Bandgap
- Cu0.68Ga0.64Ge0.35S2: 2.3 eV
- KYGeS4: 3.15 eV
- Na2ZnGe2S6: 3.25 eV
- KEuGeS4: 1.71 eV
- V5Ge3: 0 eV
- Cs2HgGe3S8: 3.27 eV